Measured properties

formula, source, unit cell
"Al13.9Ti16.4Zr16.4Pd21.3Cu15.0Ni17.0 (Fm-3m, Pd2TiAl-type Heusler, partially ordered)", lab-measured, a = 6.2 Å
"C (P63/mmc, monolayer, graphene)", lab-measured, a = 2.456 Å
BaV2Cu3(HO5)2 (C2/m), lab-measured, "a = 10.271 Å, b = 5.911 Å, c = 7.711 Å"
"H3C2N5 (P21/c, 193 K)", lab-measured, 9.22 Å³ per atom
CaCo2P2 (I4/mmm), lab-measured, "a = 3.858 Å, c = 9.593 Å"
Nb6Tl2VCl18 (R-3), lab-measured, "a = 9.112 Å, c = 25.178 Å, 22.35 Å³ per atom"
"NdPdSn (Pnma, polycrystal)", lab-measured, "a = 7.424 Å, b = 4.665 Å"
"Y6NiI10 (P-1, 293 K)", lab-measured, 36.06 Å³ per atom